Na2KSb (Fm-3m, polycrystal) was studied experimentally, and its melting point equals 940 K. As measured, HBr (Fm-3m) is found to have a melting point of 186.5 K. MgZn2 (P63/mmc) was studied experimentally, and its melting point equals 868 K. As measured, AlI3 (P21/c) is found to have a melting point of 461.4 K. LaZn (Pm-3m) was studied experimentally, and its melting point equals 1088 K. Na2CO3 (P63/mmc) was studied experimentally, and its melting point equals 1124 K. LaCl3 (P63/m) was studied experimentally, and its melting point equals 1125 K. C16H18N4O4 (P-1) was studied experimentally, and its melting point equals 422 K. Mg2Ba (P63/mmc) was studied experimentally, and its melting point equals 880 K. K2TeBr6 (Fm-3m) was studied experimentally, and its melting point equals 921 K. As measured, Mg2Pb (Fm-3m, by thermal analysis) is found to have a melting point of 823 K. NbCo2 (Fd-3m) was studied experimentally, and its melting point equals 1757 K. As measured, BaAl4 (I4/mmm) is found to have a melting point of 1377 K. Te (P3221) was studied experimentally, and its melting point equals 722.7 K. Th (Im-3m) was studied experimentally, and its melting point equals 2023 K. SrI2 (Pbca) was studied experimentally, and its melting point equals 811.1 K.